Bandgap
- RbWTaO6: 3.8 eV
- Rb2ZrCl4Br2: 3.78 eV
- Rb2Au2I6: 1.11 eV
- RbSb: 0.88 eV
- Rb2SnBr5.5I0.5: 2.29 eV
- RbZn2BBr2O3: 5.79 eV